Table 8. Band gap of some solids
Material	Eg (eV)
ZrSnS₃	1.16
Ag₂HgSnS₄	1.38
Sn₂SbS₂I₃	1.5
Pd₂SnU₂	0